CeAlPd
Bandgap: 0 eV

Al₂SiO₅
Bandgap: 9.4 eV